| composition | value [micrometre], measured |
|---|---|
| CaF2 (Fm-3m): Wavelength of the longest-wavelength of the three d-d absorption bands that eight-coordinated Co2+ introduces within the band gap of CaF2; a transition of the dopant, not the host's band gap | 3 |